For ytterbium(II) telluride (YbTe), $E_g$ = 1.8 eV.

The valence and conduction bands of RhTeCl are separated by approximately 0.7 eV.